Measured properties

formula & method & unit cell \\
\hline
CuH16C12Br2N4O2 (P-1, 130 K) & experiment & 10.48 Å³ per atom \\
Hf5AlSn2 (I4/mcm) & experiment & a = 11.014 Å, c = 5.542 Å \\
C8H4BrNO (P21/c, 298 K) & experiment & 11.51 Å³ per atom \\
NdVO3 (Pm-3m) & experiment & a = 3.89 Å, 11.77 Å³ per atom \\